Some typical values of the gap are 2.0 eV for Ni(CN)₂, 3.79 eV for thorium nitride chloride, 1.19 eV for Li₃CaMnN₃, 3.3 eV for lithium magnesium nitride, 1.8 eV for Bi₂O₂NCN, 3.99 eV for Ca₂BN₂Cl, 1.3 eV for CuNbN₂, 4.17 eV for cuprous azide (CuN₃), 2.01 eV for Ca₅As₂(NH)₂ and 2.7 eV for Mg0.375Mn0.625GeN2.